Energy gap
- Li₂ZnSiS₄: 3.9 eV
- Nb₂PdS₅: 0 eV
- Ba₂Sb₂O₂S₃: 2.78 eV
- Ba₂ThS₆: 2.46 eV